Laboratory data

[measured] Co0.75Fe0.25 (Im-3m): unit cell = a = 2.84 Å
[measured] BaMg2Bi2 (P-3m1): unit cell = a = 4.86 Å, c = 8.22 Å, 33.6 Å³ per atom
[measured] Cu3BiS3 (P212121, powder, 300 K): unit cell = c = 10.41 Å
[measured] GaTeCl (Pnnm): unit cell = a = 5.85 Å, b = 14.47 Å, c = 4.08 Å, 28.8 Å³ per atom
[measured] CaCo1.664Ni0.206As2 (I4/mmm): unit cell = a = 3.99 Å, c = 10.23 Å
[measured] Th3N4 (R-3m): unit cell = a = 3.88 Å, c = 27.39 Å, 17.0 Å³ per atom
[measured] ZrCoF6 (Fm-3m): unit cell = a = 7.99 Å, 15.9 Å³ per atom
[measured] Na2Ni2C6H4O14 (P21/c, monoclinic, 120 K): unit cell = a = 5.81 Å, b = 15.65 Å, c = 6.84 Å